Laboratory data

When BiB3O6 (C2, alpha, monoclinic, 293 K) is measured, the elastic constant C44 is 23.3 GPa. When Sc (P63/mmc, 300 K) is measured, the elastic constant C44 is 27.5 GPa. When BaSO4 (Pnma) is measured, the elastic constant C44 is 11.81 GPa. When Fe1.09Ni2.91 (Fm-3m) is measured, the elastic constant C44 is 119.2 GPa. Researchers measured Tb2Ti2O7 (Fd-3m, 300 K) and found that its elastic constant C44 is 97.25 GPa. When Pd (Fm-3m, at room temperature, on a single crystal) is measured, the elastic constant C44 is 71.7 GPa. Researchers measured C (Fd-3m, 300 K) and found that its elastic constant C44 is 578 GPa. When PbTe (Fm-3m, at 303 K) is measured, the elastic constant C44 is 13.4 GPa.